SrBi2O6
Band gap: 1.93 eV

strontium
Band gap: 0 eV

Ta5Ge3
Band gap: 0 eV

PbTaSe2
Band gap: 0 eV

AgNb0.35Ta0.65O3
Band gap: 3.0 eV

Nb0.78Ta0.22CuO3
Band gap: 1.97 eV